Mn5SiB2 is a metal, with no band gap.

For BaGa2SiSe6, Eg = 2.88 eV.

Lu2Si2O7 is characterized by a band gap of 7.15 eV.

With a band gap of approximately 0.5 eV, B6Si is a semiconductor.

The band gap of SiBiTe3 is 0.25 eV.

The accepted value for the band gap of SrSi6N8 is around 3.6 eV.